Some typical values of the forbidden gap are 0.75 eV for Se0.5Te0.5, 2.27 eV for AgAlTe₂, 2.19 eV for Rb₂TeBr₆, 1.07 eV for Cs₂ZnGe₃Te₈, 1.61 eV for Cd0.97Be0.03Te, 0.34 eV for PbTe0.45Se0.35S0.2, 0.9 eV for AuTeI, 0.3 eV for Sb₂Te₃, 1.16 eV for Cd₃In₂Te₆ and 1.73 eV for Cs₂TeBr₄I₂.